Values from experiment

[measured] SmFeAsO (P4/nmm, of the Fe moments, with both the Fe and the Sm moments ordered, down to 2 K, by magnetic susceptibility, on a polycrystal, for Fe): magnetic order = antiferromagnetic
[measured] UNi2Si2 (I4/mmm, of the U moments, k = (0, 0, 2/3) with a net moment, by neutron diffraction, on a single crystal, at low temperature, for U): magnetic order = ferrimagnetic